| Compound | Energy gap (eV) |
|---|---|
| trinickel tellurate | 2.6 |
| Mn(BiTe₂)₂ | 0.17 |
| Ba₂TeO | 2.93 |
| Cd0.9Zn0.1Te | 1.57 |
| GaTe0.6Se0.4 | 1.78 |
| Sr₂CdTeO₆ | 3.8 |
| NaScTe₂ | 1.2 |
| Te₂P₂O₉ | 4.3 |
| HfGeTe₄ | 0.6 |
| Pd1.5Te2 | 0 |